When ScOF (P21/c) is measured, the unit cell is a = 5.167 Å, b = 5.147 Å, c = 5.248 Å.
When C4H6O2 (P21/c, 123 K) is measured, the unit cell is a = 3.806 Å, b = 10.484 Å, c = 11.629 Å.
Researchers measured Ce2Rh3Si5 (Ibam, powder, orthorhombic U2Co3Si5-type, Ibam setting) and found that its unit cell is a = 9.895 Å, b = 11.758 Å, c = 5.811 Å.
Researchers measured BaFe4As12 (Im-3, polycrystal) and found that its unit cell is a = 8.396 Å.
Researchers measured Sc0.98Er0.02AlO3 (Pnma, 295 K) and found that its unit cell is c = 4.941 Å.
Researchers measured YCuW2O8 (P2/c) and found that its unit cell is 12.21 Å³ per atom.
When Cu2HgSnSe4 (I-42m, powder) is measured, the unit cell is c = 11.418 Å.
When InCuSe2 (I-42d, film) is measured, the unit cell is a = 5.76 Å, c = 11.57 Å.
When MgH8C3N2O6 (P212121, 110 K) is measured, the unit cell is a = 7.383 Å, b = 7.9 Å, c = 13.751 Å, 10.02 Å³ per atom.
When Ni1.25Mn1.75Sn (Fm-3m, 295 K) is measured, the unit cell is a = 6.08 Å.
When K2HgO2 (I4/mmm) is measured, the unit cell is a = 3.92 Å, c = 13.974 Å.
When Cd4GeSe6 (Cc, 293 K) is measured, the unit cell is 26.27 Å³ per atom.
When Cs2UO2Cl4 (C2/m, 20 K) is measured, the unit cell is a = 11.788 Å, b = 7.641 Å, c = 5.769 Å.
Researchers measured ZnCu2SnSe4 (I-4, powder) and found that its unit cell is a = 5.682 Å.
Researchers measured Mg2Al4Si5O18 (Cccm) and found that its unit cell is a = 9.715 Å, b = 17.071 Å, c = 9.344 Å, 13.36 Å³ per atom.
Researchers measured Gd0.1Y0.9PtMg (P-62m) and found that its unit cell is a = 7.315 Å, c = 4.078 Å.
Researchers measured Co0.2Ni0.8Zr2 (I4/mcm, 303 K) and found that its unit cell is a = 6.481 Å, c = 5.279 Å.
When FeSe2 (Pa-3) is measured, the unit cell is a = 5.783 Å.
Researchers measured C2O2NI (C2/c, 293 K) and found that its unit cell is 19.36 Å³ per atom.
Researchers measured Tm2AlSi2 (Immm) and found that its unit cell is a = 3.984 Å, c = 8.454 Å.
When K2PbO3 (Cmc21) is measured, the unit cell is a = 10.64 Å, b = 7.09 Å, c = 5.98 Å.
Researchers measured VCu13Sn3S16 (P-43n, 293 K) and found that its unit cell is a = 10.829 Å, 19.24 Å³ per atom.
Researchers measured Li8N2Te (I41md, powder, 293 K) and found that its unit cell is a = 7.214 Å, c = 10.287 Å.
Researchers measured H4CN2O2 (P212121, 100 K) and found that its unit cell is a = 4.602 Å, b = 7.367 Å, c = 8.68 Å, 8.18 Å³ per atom.